formula	gap (negative if inverted) (experimental) [eV]
Cd3As2 (I41/acd, by Landau-level spectroscopy, on a slab of a few single-crystal grains)	-0.07